For PdSbTe, the band gap is zero. For GaTe0.6Se0.4, $E_g$ = 1.78 eV. Another example is Ag3AuTe2, with a band gap of 0.58 eV. Pt3Te4 is a metal ($E_g$ = 0 eV). The band gap of CoTeO4 is 2.42 eV. Take the band gap of iron ditelluride to be 0.92 eV.